Lutetium disilicate (Lu2Si2O7) is an insulator. Its gap is 7.15 eV. The accepted value for the gap of Fe2Mo3O8 is approximately 1.0 eV.